The accepted value for the band gap of potassium triniobate is 3.7 eV.

NbBe₁₂ has a band gap of 0 eV. It is a metal.